Table 8. Forbidden gap of some solids
Material	Eg (eV)
SrBiClO₂	3.5
Li₂B₄O₇	10.1
BaTaO₂N	1.8
YbNbO₄	4.9